LaFe2As2 has no gap: it is a metal.

LaZnAsO has a 1.5 eV gap.

LaZn3P3 is a narrow-gap material with a gap of approximately 0.4 eV.

It takes 6.0 eV to lift an electron across the gap of La2O3.

LaMgZn2 is metallic, so its gap is 0 eV.

Take the gap of La4InSbS9 to be 2.07 eV.

What is the gap of La4Sb3? It has none, as it is a metal.

Co4La3Sn13 has no gap: it is a metal.

LaS0.513Se0.487F is a semiconductor. Its gap is 2.35 eV.

Consider Pb0.67La0.22TiO3, which has a gap of 3.26 eV.